Some typical values of the energy gap are 2.1 eV for CsSnBr2.01Cl0.99, 2.03 eV for Li2MnSnSe4, 1.95 eV for SnS1.76Se0.24, 0 eV for YbCdSn, 4.2 eV for sodium stannate, 0.5 eV for CuCrSnSe4, 0.21 eV for Sn1.03Te, 0 eV for LuPd2Sn, 1.4 eV for Cu2Sn0.5Si0.5S3 and 1.38 eV for Ag2HgSnS4.